The forbidden gap is 0 eV for LaPd2Si2, 0 eV for LaRhSi3, 3.25 eV for Bi12SiO20, 2.6 eV for Si6O3H6, 2.51 eV for Li2PbSiS4 and 2.88 eV for BaGa2SiSe6.